The band gap of UPb₃ is 0 eV, as it is metallic.

With a band gap of 3.08 eV, PbGa₄S₇ is a wide-gap material.

The band gap of Pb₃Na is 0 eV, as it is metallic.

Consider lead(II) iodide, which has a band gap of 2.32 eV.

PbTe0.5Se0.35S0.15 is a narrow-gap material with a band gap of 0.33 eV.

The band gap of InPb is 0 eV, as it is metallic.